Bandgap
- LaS: 0 eV
- LaBiFe2O6: 2.17 eV
- LaSbSe2O: 1.0 eV
- LaS3Y: 2.0 eV
- LaSeF (P4/nmm): 2.2 eV
- LaMnO3: 1.1 eV